Bandgap
- YbV2BiO8: 2.6 eV
- CuBi(PSe3)2: 1.2 eV